The band gap of La5Cu6.33O4S7 is 2.0 eV.

The conduction band of LaScO3 lies approximately 6.0 eV above its valence band.